compound	value (measured) [muB per transition-metal atom]
Mn3Ga (P63/mmc, polycrystal, 5 K): Net saturation moment at 5 K, averaged over Mn and Fe atoms, of hexagonal Mn2.9Ga with Fe replacing 60% of the Mn (not Ga)	1.54